Hf0.75Nb0.25 is a metallic conductor, and has no forbidden gap.

What is the forbidden gap of KCa₂Nb₃O₁₀? It is about 3.5 eV.

The accepted value for the forbidden gap of KNb₃O₈ is approximately 3.7 eV.

CsBa₂Nb₃O₁₀ exhibits a forbidden gap of approximately 3.25 eV.

Another example is LaNb₃O₉, with a forbidden gap of 3.22 eV.

Pb₃Nb₂O₈ is a semiconductor whose forbidden gap is 2.72 eV.